Gap
- UPt2: 0 eV
- Cs2PtBr6: 1.88 eV